Band gap
- ThTc2: 0 eV
- technetium (Tc): 0 eV